For Cr5B3, the band gap is zero.

Ga4B2O9 is a wide-gap material with a band gap of around 4.46 eV.

Zr0.75Nb0.25B2 is a metal, with no band gap.

B4NdRh4 has a band gap of 0 eV. It is a metal.

Ni2B is a metallic conductor, and has no band gap.

LiAlB14 (Eg = 1.82 eV) is a semiconductor.